La5Ti2CuS5O7
Band gap: 1.9 eV

bismuth sulfobromide (BiSBr)
Band gap: 1.88 eV

copper germanium sulphide (Cu2GeS3)
Band gap: 1.59 eV

Ba3GeTeS4
Band gap: 2.5 eV

Ba3Sc1.5In0.5O5Cu2S2
Band gap: 2.8 eV

FeC2(SN)2
Band gap: 3.2 eV

thallium(I) sulfide (Tl2S)
Band gap: 1.2 eV

CsCuS6
Band gap: 2.2 eV

iron thiosilicate
Band gap: 1.54 eV

LaFS0.51Se0.49
Band gap: 2.35 eV